Cadmium silicon diphosphide is known to have a bandgap of 2.2 eV.

Yttrium disilicide (YSi2) is a metal, with no bandgap.

Beryllium silicate possesses a bandgap of about 8.5 eV.

The conduction band of europium orthosilicate (Eu2SiO4) lies 2.5 eV above its valence band.

SrSi2O2N2 is characterized by a bandgap of around 5.88 eV.

Eg(Ag8SiSe6) = 0.97 eV.

For LaNi9Si4, the bandgap is zero.

Silicon arsenide (SiAs) is a semiconductor with a bandgap of around 1.45 eV.

For manganese silicide, the bandgap is zero.

Eg(SnS1.4Se0.6) = 1.65 eV.